CsGeI3 is a semiconductor. Its energy gap is 1.6 eV. YCr6Ge6 is metallic, so its energy gap is 0 eV. It takes 2.74 eV to lift an electron across the energy gap of RbGeBr3. With an energy gap of 2.35 eV, Ga4Pb4GeS12 is a semiconductor.